E_g(TaON (P21/c)) = 2.4 eV. SrMg₃SiN₄ has a 3.9 eV band gap. Ti₂InN has no band gap: it is a metal. Another example is Li0.2Zn0.8Ge1.2Ga0.8N3, with a band gap of around 3.16 eV. Another example is SrLiAl₃N₄, with a band gap of around 4.7 eV. E_g(Li₃GaN₂) = 4.15 eV.